Si (P43212, nanostructure) | measured | unit cell a = 5.69 Å, c = 6.77 Å